Values from experiment

Bi0.86Sb0.14 (R-3m) | lab-measured | unit cell a = 4.53 Å, c = 11.82 Å
C4H8N5Cl (P-1, 291 K) | lab-measured | unit cell 9.9 Å³ per atom
InGe2H14C3N2O7F (P-1, 293 K) | lab-measured | unit cell 9.7 Å³ per atom
Mn3P (I-4, powder, tetragonal Ni3P-type, 300 K) | lab-measured | unit cell a = 9.18 Å, c = 4.57 Å
Cr0.61Al0.39N (Fm-3m, film) | lab-measured | unit cell a = 4.14 Å
Lu2Cu2O5 (Pna21) | lab-measured | unit cell a = 10.7 Å, b = 3.4 Å, c = 12.35 Å, 12.5 Å³ per atom
MoS2 (R3m) | lab-measured | unit cell a = 3.16 Å, c = 18.37 Å, 17.7 Å³ per atom
HfAu1.18Al0.82 (P-62m, Fe2P (ZrNiAl) type) | lab-measured | unit cell a = 6.77 Å, c = 4.09 Å
C4H8N10O8 (P-1, 296 K) | lab-measured | unit cell a = 5.77 Å, b = 7.32 Å, c = 8.41 Å
C5H5NCl (C2/c, 173 K) | lab-measured | unit cell 10.4 Å³ per atom
Cs2NaYbCl6 (Fm-3m, powder, cubic double perovskite, 300 K) | lab-measured | unit cell a = 10.67 Å
H15C6NO (Fdd2, 293 K) | lab-measured | unit cell a = 15.46 Å, b = 17.51 Å, c = 11 Å, 8.1 Å³ per atom
YbGa5Co (P4/mmm, 298 K) | lab-measured | unit cell a = 4.19 Å, c = 6.73 Å, 16.9 Å³ per atom
YNiGe (Pnma, powder) | lab-measured | unit cell a = 6.9 Å, b = 4.2 Å, c = 7.29 Å
LuZnFeO4 (R-3m) | lab-measured | unit cell a = 3.42 Å, c = 25.46 Å
Ho0.75Ca0.25MnO3 (Pnma, 295 K) | lab-measured | unit cell a = 5.64 Å, b = 7.45 Å, c = 5.29 Å
ScPH11C2N2O4F3 (C2/c, 293 K) | lab-measured | unit cell 9.0 Å³ per atom
NdMn4.5Fe1.5Ge6 (P6/mmm, 30 K) | lab-measured | unit cell a = 5.19 Å
SrCo2(AsO4)2 (P-1) | lab-measured | unit cell a = 5.71 Å, b = 6.9 Å, c = 9.42 Å
TbCuS2 (P21/c) | lab-measured | unit cell 18.6 Å³ per atom
Mn0.42Fe1.58AlB2 (Cmmm) | lab-measured | unit cell a = 2.93 Å, b = 11.03 Å, c = 2.89 Å
Gd3NiGe2 (Pnma) | lab-measured | unit cell a = 11.47 Å
Rh2Si (Pnma) | lab-measured | unit cell a = 5.41 Å, b = 3.93 Å, c = 7.38 Å
Be3Fe4Si3SO12 (P-43n, 306 K) | lab-measured | unit cell a = 8.23 Å, 12.1 Å³ per atom